Energy gap
- K3Rb3Zn4Sn3Se13: 2.6 eV
- K(NiS)2: 0 eV